Nd is a metallic conductor, and has no bandgap. Eg(Nd₃WO₆Cl₃) = 3.66 eV. NdMo₆S₈ is a metal, with no bandgap. NdVO₄ (zircon) possesses a bandgap of approximately 3.72 eV.